| Material | Forbidden gap (eV) |
|---|---|
| TiO2 (rutile) | 3.0 |
| Ca0.95Mn0.05MoO4 | 3.76 |
| BiMnVO5 | 1.8 |
| Pr4Se3O4 | 1.87 |